Ba2Hf0.96Zr1.04S6 is known to have a band gap of 1.92 eV.

Hf2Ge is a metal (Eg = 0 eV).

GeHfIr is a metal (Eg = 0 eV).

Hf0.3Ti0.7Se2 is known to have a band gap of 0.1 eV.

Another example is HfS0.8Se1.2, with a band gap of approximately 1.54 eV.

Hafnium triselenide (Eg = 1.02 eV) is a semiconductor.